Consider K2EuSiSe5, which has an energy gap of 2.0 eV.

EuAgSeF has an energy gap of about 2.11 eV.

EuScCuS3 is a semiconductor. Its energy gap is 1.63 eV.

The conduction band of EuGa2Te4 lies about 1.1 eV above its valence band.